C22H22N2O2S2's band gap is around 2.73 eV. Another example is CsIO3, with a band gap of 4.2 eV. The band gap in Cd12Ge17B8O58 amounts to 4.27 eV. It takes 3.25 eV to lift an electron across the band gap of Bi12SiO20. Y2O2S is a wide-gap material with a band gap of 4.7 eV. SrLa2Ti3O10 (Eg = 3.14 eV) is a wide-gap material. K4Nb6O17 has a band gap of 3.3 eV. LiIO3 is a wide-gap material whose band gap is 4.37 eV. Gd2O3 has a wider band gap (5.3 eV) than Sr2TiO3F2 (3.36 eV).